The conduction band of Sr2MgMoO6 lies 2.7 eV above its valence band. ZnMoO4 is a wide-gap material whose band gap is approximately 3.22 eV. NaV2O5 is a semiconductor with a band gap of 0.9 eV. CsVO3 is known to have a band gap of 3.1 eV. Take the band gap of K2Ti4O9 to be around 3.54 eV. It takes about 2.06 eV to lift an electron across the band gap of LuFeO3. YZnAsO is a semiconductor whose band gap is 1.9 eV. PbO2 is a semiconductor. Its band gap is 1.7 eV. With a band gap of 2.36 eV, Ca2Sb2O2S3 is a semiconductor. The band gap of Ca3Fe2Cl2O5 is 2.08 eV.